PbVO3Cl is known to have a band gap of around 2.25 eV.

What is the band gap of K4Ce2Ta10O30? It is approximately 2.3 eV.

Trimanganese tellurate is a semiconductor. Its band gap is 2.6 eV.

Sodium hexatitanate (Na2Ti6O13) is a wide-gap material. Its band gap is approximately 3.5 eV.

Rubidium iodate is characterized by a band gap of 4.0 eV.

The valence and conduction bands of MoH2Te2O8 are separated by approximately 3.39 eV.

Zinc(II) oxide's band gap is 3.35 eV.

The conduction band of Lu0.5Pr0.5VO4 lies 3.21 eV above its valence band.

For TiSnO3, $E_g$ = 1.82 eV.

Ga1.4In0.6O3 has a 3.98 eV band gap.